{"formula": "LaNiBN (P4/nmm, polycrystal, calorimetric)", "source": "lab-measured", "Debye temperature [K]": 412}
{"formula": "LiI (Fm-3m, from the low-temperature heat capacity)", "source": "lab-measured", "Debye temperature [K]": 200}
{"formula": "Os (P63/mmc)", "source": "lab-measured", "Debye temperature [K]": 467}
{"formula": "V1.08Ru0.92 (Pm-3m, calorimetric)", "source": "lab-measured", "Debye temperature [K]": 420}
{"formula": "SrPt3P (P4/nmm, ceramic, tetragonal distorted antiperovskite (antipolar), calorimetric)", "source": "lab-measured", "Debye temperature [K]": 190}
{"formula": "Ti3AlC2 (P63/mmc, polycrystal, elastic)", "source": "lab-measured", "Debye temperature [K]": 758}
{"formula": "ZnNi3N (Pm-3m, calorimetric)", "source": "lab-measured", "Debye temperature [K]": 336}